It takes 3.04 eV to lift an electron across the forbidden gap of NaBi3O4Cl2. For Na2GeSe3, the forbidden gap is 2.6 eV. Take the forbidden gap of NaSn0.5Fe0.5S2 to be about 1.5 eV. For NaZrCuSe3, E_g = 1.0 eV. With a forbidden gap of 3.6 eV, Na2Nb4O11 is a wide-gap material. NaSbTe2 is a narrow-gap material with a forbidden gap of 0.47 eV.